Laboratory data

[lab-measured] CsCu5Se3 (Pmma, optical absorption): band gap = 1.4 eV
[lab-measured] RbI (Fm-3m, at an uncertain temperature): band gap = 6.2 eV
[lab-measured] Ni0.9Li0.1O (Fm-3m, doped, rock salt, optical transmittance): band gap = 2.8 eV
[lab-measured] NaHfCuSe3 (P21/m, powder, diffuse reflectance): band gap = 1.3 eV
[lab-measured] AgInTe2 (I-42d): band gap = 1.0 eV
[lab-measured] NaZrCuSe3 (Pnma, powder, diffuse reflectance): band gap = 1.0 eV
[lab-measured] Bi2YO4Cl (P4/mmm, powder, diffuse reflectance): band gap = 2.5 eV
[lab-measured] Sn0.99In0.02Ga0.02Te (Fm-3m, doped, cubic rock salt, FTIR diffuse reflectance, 300 K): band gap = 0.2 eV